LaIr5 is a metallic conductor, and has no energy gap.

La2NiO4 is characterized by an energy gap of approximately 4.0 eV.

La5Ge3 has no energy gap: it is a metal.

La3GaS5O has a 2.3 eV energy gap.

The valence and conduction bands of LaBr3 are separated by around 5.3 eV.

With an energy gap of 2.57 eV, CuLa3GeS7 is a semiconductor.

LaBiFe2O6's energy gap is 2.17 eV.

Take the energy gap of LaMg6Ga6S16 to be around 3.0 eV.

The conduction band of La3Ir3O11 lies about 0.06 eV above its valence band.

What is the energy gap of La2S3? It is 2.8 eV.